Reported measurements

formula & method & refractive index \\
\hline
Fe0.975Mn0.018Mg0.005Ca0.002CO3 (R-3c, at 535 nm, along c) & experiment & 1.6377 \\
BaSO4 (Pnma, at 589 nm, middle principal value) & experiment & 1.637 \\
CsAlS2O20H24 (Pa-3, powder, at 589 nm) & experiment & 1.455 \\
HgS (P3121, at 671 nm, along c) & experiment & 3.15 \\
CaCO3 (R-3c, at 486 nm, along c) & experiment & 1.4907 \\
Al2SiO5 (Pnnm, at 589 nm, middle principal value) & experiment & 1.636 \\
LiNaSO4 (P31c, powder, at 589 nm, in the basal plane) & experiment & 1.491 \\
PbWO4 (I41/a, at 632.8 nm, along c) & experiment & 2.163 \\
Ga2O3 (R-3c, film, in the basal plane) & experiment & 1.965 \\
Ca2MgP2(H2O5)2 (P-1, at 589 nm, greatest principal value) & experiment & 1.657 \\
Cs2Ca2S3O12 (P213, powder, at 589 nm) & experiment & 1.549 \\
SiO2 (P41212, powder, at 589 nm, along c) & experiment & 1.484 \\
CsMnF3 (P63/mmc, powder, at 589 nm, in the basal plane) & experiment & 1.527 \\
TiNb2O7 (C2/m, at 589 nm) & experiment & 2.37 \\
CuGa0.95In0.05S2 (I-42d, at 590 nm, in the basal plane) & experiment & 2.742 \\
CrSi2 (P6222, film) & experiment & 5.3 \\
Li2BeF4 (R-3, at 589 nm, in the basal plane) & experiment & 1.312 \\
Na2CrO4 (Cmcm, powder, at 589 nm, greatest principal value) & experiment & 1.788 \\
CuI (F-43m, at 589.3 nm) & experiment & 2.346 \\
HgS (P3221, for light of 10 μm polarised in the basal plane, at room temperature) & experiment & 2.602 \\
AlSi2HO6 (P-1, at 589 nm, greatest principal value) & experiment & 1.601 \\
Al0.657Ga0.343N (P63mc, at 750 nm, along c) & experiment & 2.2 \\
C6H6 (Pbca, film, at 670 nm, 100 K) & experiment & 1.62 \\
NaH3SO5 (Cc, at 589 nm, least principal value) & experiment & 1.43 \\
KTa0.86Nb0.14O3 (Pm-3m, at 1539 nm) & experiment & 2.1655 \\
ZnCO3 (R-3c, powder, at 589 nm, in the basal plane) & experiment & 1.841 \\
Rb2TeCl6 (Fm-3m, powder, at 589 nm) & experiment & 1.867 \\
Ba2Si3O8 (P21/c, powder, at 589 nm, least principal value) & experiment & 1.62 \\
N2 (Pa-3, film, at 632.8 nm, 20 K) & experiment & 1.21 \\
Al2GaN3 (P63mc, at 632.8 nm, along c) & experiment & 2.211 \\
CdCO3 (R-3c, at 589 nm, in the basal plane) & experiment & 1.83 \\
Fe1.05Mn0.01Ge0.96H6O6 (P42/n, at 589 nm, in the basal plane) & experiment & 1.7375 \\